- MgMnGe (P4/nmm, powder, for Mn, 2 K): ordered moment (measured) 2.9 μB
- Co0.86Mn0.14 (Im-3m, 10 nm, for Co, 295 K): ordered moment (measured) 1.9 μB